Reported measurements

composition	static permittivity (measured)
Ba3Si5O13 (P21/c, polycrystal, 93.5% dense)	6.9
LuFe2O4 (R-3m, ceramic, rhombohedral layered LuFe2O4)	20
BeAlSiO4(OH) (P21/c, a mean over directions, by parallel-plate capacitance, on a single crystal)	6.6
Si (Fd-3m, diamond cubic)	12
Ba3MgNb2O9 (P-3m1)	32
Mg0.94Mn0.06Ta2O6 (P42/mnm)	28
Cs2SnGeI6 (R3m)	28
Y2O3 (Ia-3, film, cubic)	12
Li2MgTiO4 (Fm-3m)	15
Mg5Ta4O15 (Cmcm)	11
PbS (Fm-3m)	175
PbZr0.4Ti0.6O3 (P4mm, 298 K)	338
MgTa2O6 (P42/mnm, powder)	30
Pr2O3 (P-3m1, film)	25
LiBC (P63/mmc)	15
LaF3 (P-3c1, along c)	13
Al2O3 (R-3c, along c, 300 K)	12
MgAl2O4 (Fd-3m, spinel, 0.03 K)	8.2
LiNbO3 (R3c, along c, 296 K)	28
GeS (Pnma, along c)	25
Nb2O5 (Pbam, film, orthorhombic)	53
NaNO3 (R-3c, powder, 292 K)	6.8
Ba0.92Ca0.08MoO4 (I41/a)	9.3
YF3 (Pnma, along a, 295 K)	8.6
TbFeO3 (Pnma, orthorhombic perovskite, along c, 300 K)	22
GdScO3 (Pnma, orthorhombic perovskite, along c, 300 K)	23
CuI (F-43m)	6.5
Cr2FeS4 (Fd-3m, powder, 5 K)	21
Al2O3 (R-3c, alpha, corundum, along c)	12
Ba2GdNbO6 (I4/m)	40
Bi0.1Y0.9VO4 (I41/amd)	13
TiO2 (P42/mnm, in the basal plane, 296 K)	90